The energy gap of LaY is 0 eV, as it is metallic. Take the energy gap of rubidium lanthanum tantalate to be 3.88 eV.